ZnBi12O20 is a semiconductor. Its band gap is 2.69 eV. Cs3Sb1.7Bi0.3Cl9 is characterized by a band gap of about 2.85 eV. Bi2Mo0.94W0.06O6 (Eg = 2.56 eV) is a semiconductor. What is the band gap of AgBiTe2? It is approximately 0.3 eV. For BiBr0.5I0.5, the band gap is 0.1 eV. SrBi2Ta2O9 has a 4.0 eV band gap.